Cs2SnCl2.97Br3.03 is a wide-gap material whose gap is 3.59 eV.

CsSn2Br5's gap is 3.3 eV.

Cesium tin chloride possesses a gap of approximately 2.8 eV.

What is the gap of tin(II) selenide (SnSe)? It is about 0.9 eV.

SnS1.74Se0.26 is a semiconductor with a gap of 1.92 eV.

For PdSn, the gap is zero.

La2SnSe5 is a semiconductor with a gap of 1.65 eV.

Gadolinium stannate has a 4.9 eV gap.

For UCuSn, the gap is zero.

For SnS1.4Se0.6, $E_g$ = 1.65 eV.